formula, source, value [J/cm3]
"VO2 (P21/c, monoclinic to rutile): latent heat of the monoclinic to rutile transition", experimental, 241